K3Li2Nb5O15 is a wide-gap material. Its band gap is 3.2 eV.

KHg2 has no band gap: it is a metal.

KYGeS4 is a wide-gap material whose band gap is 3.15 eV.

Consider KTbSe4, which has a band gap of around 1.65 eV.